Some typical values of the gap are 0.24 eV for Pb0.97Sn0.03Se, 1.3 eV for Cu2ZnSn0.8Si0.2Se4, 3.84 eV for Sr2TaInO6 and 2.24 eV for Sr2FeGe2S6O.